Experimental results

composition	Vickers hardness (lab-measured) [GPa]
Y2O3 (Ia-3, polycrystal, 99.99% dense, load 9.81 N)	7.1
Fe3O4 (Fd-3m, load 0.98 N)	6.1
Ta3B4 (Immm)	33
TlSbS2 (P-1, load 0.245 N)	0.34
HfN (Fm-3m)	16
Y2BRh6C (Pm-3m)	5.5
Pb2Bi2Te2S3 (P-3m1, 18-layer polytype, load 0.196 N)	0.41
Ag3AuSe2 (I4132)	0.31
Ti7.072Nb2.928 (Im-3m, load 1 N)	1.4
SiC (F-43m)	34
Mo2B (I4/mcm, load 0.49 N)	24
Cr3C2 (Pnma, polycrystal, load 9.81 N)	27
As2S3 (P21/c, load 0.98 N)	0.29
Ta (Im-3m, polycrystal)	0.84
Pt0.909Rh0.091 (Fm-3m)	0.62
YbMn2Si2 (I4/mmm, (001) face)	7.9